ZnSe0.91Te0.09
Energy gap: 2.42 eV

CaMg1.42Zn0.58N2
Energy gap: 2.8 eV

ZnIn₂Te₄
Energy gap: 1.4 eV

ZnDy₂S₄
Energy gap: 3.1 eV

Ni0.5Zn0.5Fe2O4
Energy gap: 2.02 eV

Zn₃V₂TeO₁₀
Energy gap: 2.96 eV

Zn₃Pb₃TeP₂O₁₄
Energy gap: 4.9 eV

Zn0.05Cd0.95S
Energy gap: 2.48 eV

EuZn₂Sb₂
Energy gap: 0.45 eV

CsYbZnS₃
Energy gap: 2.61 eV